RbZn₄As₃ is characterized by a band gap of 0.58 eV.

Consider B₁₂As₂, which has a band gap of about 3.47 eV.

The band gap is 2.0 eV in CsEuAsS₃, against 1.33 eV in CuPbAsS₃.

With a band gap of 0.36 eV, indium monoarsenide is a narrow-gap material.

What is the band gap of zinc diarsenide (ZnAs₂)? It is about 0.92 eV.